With a bandgap of 4.43 eV, BaGeOS2 is a wide-gap material. Another example is Hf3Fe(CuS4)2, with a bandgap of about 0.22 eV. Cu2ZnGeS4 (orthorhombic) is a semiconductor. Its bandgap is around 2.1 eV. The valence and conduction bands of GeS0.46Se0.54 are separated by about 1.36 eV. Another example is TlS2, with a bandgap of 1.4 eV. What is the bandgap of Sr2GeGa2S6O? It is 3.15 eV. Mercury(II) sulfate (HgSO4) has a 4.13 eV bandgap. It takes around 3.5 eV to lift an electron across the bandgap of copper(I) thiocyanate (CuSCN). For barium monosulfide (BaS), Eg = 3.8 eV. The bandgap in Ag3SI (β) amounts to 1.11 eV.